| Compound | Eg (eV) |
|---|---|
| LaCl3 | 7.0 |
| CaLa2S4 | 2.7 |
| LaSb | 0 |
| LaRh2 | 0 |
| LaI3 | 3.3 |
| LaTl3 | 0 |
| LaI2 | 0 |
| La2CuSbS5 | 2.06 |
| La3WO6Cl3 | 3.84 |
| La4Bi3 | 0 |